Table 5. Band gap of some solids
Material	E_g (eV)
VAl3	0
Na3VS4	2.1
HoVO4	3.79
TmVO4	3.7